BaNd2ZnS5 (I4/mcm, by specific heat, on a single crystal) | lab-measured | Néel temperature 2.9 K
TbZn2 (Imma, where a modulated order sets in, by neutron diffraction) | lab-measured | Néel temperature 75 K